Table 3. Bandgap of some solids
Material	E_g (eV)
UCoSn	0
TiCo	0
YbIn5Co	0
La(CoB)2	0
TbCrO3	3.27
CrSi2	0.35